CuSm3GeS7 has a bandgap of around 2.29 eV.

The valence and conduction bands of K2Cu2Sn2Se6 are separated by 1.04 eV.

The valence and conduction bands of Nb8Cu2O21 are separated by approximately 1.65 eV.

The bandgap of CuLaPbS3 is 1.5 eV.